Band-gap energy
- BaCuTeF: 2.3 eV
- Bi2TeSe2: 0.25 eV
- Hg3Te2UCl6: 2.6 eV
- Ag2SnTe3: 0.08 eV
- PbFe2Te4: 0.55 eV
- RuSbTe: 0.5 eV
- ZnSe0.5Te0.5: 2.3 eV
- Cu0.68Ag0.3InTe2: 0.9 eV
- Bi(SbTe2)3: 0.17 eV
- Cd0.95Be0.05Te: 1.64 eV